Another example is Lu0.5Pr0.5VO4, with a gap of about 3.21 eV. GdV₂BiO₈'s gap is 2.6 eV. U₂Co₃Si₅ is a metal, with no gap. UN is metallic, so its gap is 0 eV.